Zr₂SC has a bandgap of 0 eV. It is a metal. Ba₂Cd₂Cu₂S₅ (Eg = 2.21 eV) is a semiconductor. The valence and conduction bands of Ag₈GeS₆ are separated by 1.39 eV. Cu₂CdSiS₄ possesses a bandgap of about 2.45 eV. Cs(SbS₂)₂ possesses a bandgap of about 2.05 eV. What is the bandgap of ZnSc2S2.8Se1.2? It is around 1.83 eV.